| Crystal | $E_g$ (eV) |
|---|---|
| Na2Te3Mo3O16 | 2.95 |
| Pb3MgNb2O9 | 3.41 |
| Ti0.9375V0.0625O2 | 2.91 |
| ScCuCa0.03O2 | 3.9 |